Energy gap
- Nb21S8: 0 eV
- Nb2B5: 0 eV
- NbTe2: 0 eV
- NbGe2: 0 eV